| Material | $E_g$ (eV) |
|---|---|
| MgNi3C | 0 |
| NiSc2 | 0 |